Band gap
- BaY₂NiO₅: 2.3 eV
- Cu₃YS₃: 1.78 eV
- KYGeS₄: 3.15 eV
- Mg₂YVO₆: 2.9 eV
- Ru₂Y: 0 eV
- yttrium dicarbide: 0 eV
- yttrium mononitride (YN): 1.5 eV
- Bi0.5Y0.5VO4: 2.7 eV
- Pt₂Y₃: 0 eV
- AgY: 0 eV